ThIr has no bandgap: it is a metal. With a bandgap of 1.7 eV, Th3N4 is a semiconductor. Ba2ThS6 is characterized by a bandgap of 2.46 eV. PdTh2 is a metallic conductor, and has no bandgap. What is the bandgap of AuTh2? It has none, as it is a metal. The valence and conduction bands of Ag3AuTe2 are separated by approximately 0.58 eV.